Some typical values of the gap are 2.25 eV for NaCu2O2, 5.95 eV for Cs2NaLa0.995Ce0.005Br6, 0.7 eV for NaSn0.5Mn0.5S2, 3.0 eV for Na6ZnSe4, 3.27 eV for Na2In2SiS6, 3.25 eV for Na2ZnGe2S6, 1.0 eV for Na2KSb, 1.5 eV for NaSn0.5Fe0.5S2, 0.82 eV for NaSb and 1.37 eV for Na3InP2.